Li0.5Ag0.5GaSe2 exhibits a bandgap of approximately 2.2 eV. Li0.016Ni0.984O ($E_g$ = 3.85 eV) is a wide-gap material.